The band gap in lead tetrafluorostannate (PbSnF₄) amounts to about 3.5 eV. The band gap of PbTe0.5Se0.35S0.15 is around 0.33 eV. The valence and conduction bands of La₂PbSe₄ are separated by approximately 1.26 eV. For Mg₃Pb₃TeP₂O₁₄, the band gap is 4.96 eV. The band gap is 3.24 eV in Cs₂InP₂S₇, against 1.73 eV in tin hexaselenohypodiphosphate (Sn₂P₂Se₆).